Reported measurements

composition	plasma energy (lab-measured) [eV]
Au (Fm-3m)	8.45
ReO3 (Pm-3m, by Drude analysis of optical data, on a bulk sample)	5.5
Ti0.75Sc0.25N (Fm-3m, film)	6.7
NbSe2 (P63/mmc, along c, from the integrated optical conductivity, on a single crystal)	1.21
MgCNi3 (Pm-3m, polycrystal, 300 K)	2.11
YB6 (Pm-3m, by optical spectroscopy, on a single crystal)	5.2
Si2Ni (Fm-3m)	4.6
FeSn (P6/mmm, along c, by optical reflectivity, on a single crystal)	2.38
NbN (Fm-3m, film)	9.15
GdCu2Ge2 (I4/mmm, in the basal plane, 295 K)	3.34
NaFeAs (P4/nmm, roughly, in the basal plane, at room temperature, from a fit to optical conductivity, on a single crystal)	1.26
BaFe2As2 (I4/mmm, in the basal plane)	1.6
LaFeAsO (P4/nmm, in the basal plane, at 300 K, from a fit to optical conductivity, on a single crystal)	1.29
Ag (Fm-3m)	8.9
BaFe2As2 (Fmmm, in the basal plane, 10 K)	0.578
La0.54Y0.46H2 (Fm-3m)	4.18